For lanthanum hafnium oxynitride (LaHfO2N), Eg = 3.35 eV.

It takes around 2.25 eV to lift an electron across the forbidden gap of BiGdO3.